What is the bandgap of EuCu2SiS4? It is 2.36 eV. Lu2EuSe4 has a bandgap of approximately 1.7 eV.